It takes approximately 3.05 eV to lift an electron across the band gap of LiBa₂InS₄. With a band gap of about 3.8 eV, barium sulphide is a wide-gap material. With a band gap of about 1.24 eV, Cu₃AsS₄ is a semiconductor. MnSb₂S₄ is characterized by a band gap of about 1.0 eV.